CaO
Bandgap: 7.0 eV

AgIn0.95Sn0.05O2
Bandgap: 2.05 eV